compound & method & magnetic order \\
\hline
Ce2Re3Si5 (P4/mnc, down to 2 K, by magnetic susceptibility, on a single crystal) & experiment & none \\
CoPt3 (Pm-3m) & experiment & ferromagnetic \\